Zn0.59Be0.41Se ($E_g$ = 3.64 eV) is a wide-gap material.

How wide is the bandgap in ZnIn₂Te₄? It's 1.4 eV.

The accepted value for the bandgap of ZnBi₂O₆ is around 1.8 eV.

MgZn₂ has a bandgap of 0 eV. It is a metal.

YbCu₂Ge₂ is a metal ($E_g$ = 0 eV).

YbB₆'s bandgap is about 0.3 eV.